The conduction band of Cs3Bi0.4Sb1.6Br9 lies approximately 2.47 eV above its valence band. The energy gap in caesium fluoride amounts to about 9.9 eV. CsH3(SeO3)2's energy gap is 4.77 eV. CsPb2Cl3.57Br1.43 is a wide-gap material. Its energy gap is 4.1 eV. Cs2Sn2S6 is a semiconductor whose energy gap is 2.44 eV. Cesium hexaiodotellurate (Cs2TeI6) is known to have an energy gap of around 1.5 eV.